Gap
- LaOBiS2: 1.0 eV
- lanthanum fluoride sulfide (LaSF): 2.8 eV
- La3Sn5: 0 eV
- LaGa2: 0 eV
- LaFS0.81Se0.19: 2.53 eV
- LaPt: 0 eV